Measured properties

| formula | unit cell, measured |
|---|---|
| Mn2Hg2SF6 (Fd-3m) | a = 10.955 Å, 14.94 Å³ per atom |
| Ni1.9Pt0.1MnGa (Immm, 7M-like incommensurate martensite, 110 K) | a = 4.239 Å, b = 5.568 Å, c = 4.207 Å |
| LaCu2 (P6/mmm) | a = 4.346 Å, c = 3.807 Å, 20.76 Å³ per atom |
| Ag3Ge5P6 (I-43m) | a = 10.322 Å, 19.64 Å³ per atom |
| Mn2BO4 (P21/c, 296 K) | a = 3.248 Å |
| Nd3GaFeSe7 (P63, 293 K) | a = 10.245 Å, c = 6.408 Å, 24.27 Å³ per atom |
| CaMgSi2O6 (C2/c) | 10.98 Å³ per atom |
| H6C5N4 (P-1, 295 K) | 9.72 Å³ per atom |
| GdInPd2 (Fm-3m) | a = 6.756 Å, 19.27 Å³ per atom |
| U2Rh2Pb (P4/mbm, tetragonal Mo2FeB2 type) | a = 7.648 Å, c = 3.59 Å |
| C7H3KN2O6 (C2/c, 298 K) | 12.21 Å³ per atom |
| AlVMoO7 (Pnma, 293 K) | a = 12.736 Å, b = 5.379 Å, c = 8.166 Å, 13.99 Å³ per atom |
| BaSn0.666Sc0.334O2.833 (Pm-3m) | a = 4.137 Å |
| C6H6ClN2O4 (P-1, 300 K) | 10.60 Å³ per atom |
| Ce(OH)3 (P63/m, nanostructure, 300 K) | a = 6.49 Å, c = 3.798 Å |
| Li2NiW2O8 (P-1) | 10.34 Å³ per atom |